The bandgap of ErNi₂B₂C is 0 eV, as it is metallic.

BiB₂O₄F's bandgap is 4.43 eV.

Ga₄B₂O₉ is a wide-gap material. Its bandgap is approximately 4.46 eV.

For Tl₂Au₄S₃, the bandgap is 1.63 eV.

For EuAu₅, the bandgap is zero.

CeAuSb₂ is metallic, so its bandgap is 0 eV.

K₂Au₂SnS₄ is known to have a bandgap of 2.78 eV.

The bandgap of AuIn₅Te₈ is approximately 0.77 eV.

La₃Sb₄Au₃ is a narrow-gap material. Its bandgap is 0.15 eV.

Gold monoselenide (AuSe) is a semiconductor. Its bandgap is 0.6 eV.